Reported measurements

compound	unit cell (experimental)
C7H12O2 (P21, 150 K)	8.64 Å³ per atom
NdNiO3 (Pnma)	a = 5.385 Å, b = 7.613 Å, c = 5.389 Å, 11.04 Å³ per atom
C6H7O4Br (P-1, 170 K)	10.88 Å³ per atom
CaCo2Si2 (I4/mmm)	a = 3.916 Å, c = 9.918 Å
RbUCuS3 (Cmcm, 153 K)	a = 3.989 Å, b = 14.399 Å, c = 10.296 Å, 24.64 Å³ per atom
AsS (P21/c, 293 K)	25.03 Å³ per atom
CsBaB7O12 (P21/c, 296 K)	12.80 Å³ per atom
CeNi1.86P2 (I4/mmm, 295 K)	a = 3.958 Å, c = 9.465 Å
NbSbF10 (P-1)	15.69 Å³ per atom
SnPbSe2 (Fm-3m)	a = 6.06 Å
PrGe2Rh2 (I4/mmm)	a = 4.147 Å, c = 10.44 Å, 17.95 Å³ per atom
Mn2.15Ir5B2 (P4/mbm, 295 K)	a = 9.127 Å, c = 2.832 Å